Cs₂InP₂S₇
Band-gap energy: 3.24 eV

EuNi₂P₂
Band-gap energy: 0 eV